The bandgap of barium titanate (3.22 eV) is narrower than that of magnesia (MgO) (7.8 eV). It takes 1.9 eV to lift an electron across the bandgap of SmZnAsO. The conduction band of Ba₂MgMoO₆ lies about 2.7 eV above its valence band.